formula, source, value [mol %]
"ThO2 (Fm-3m): Solubility limit of nitrogen in solid ThO2, as mole percent of dissolved ThN, at the ThO2-ThN eutectic temperature of 2660 degC under 100 torr of N2", measured, 10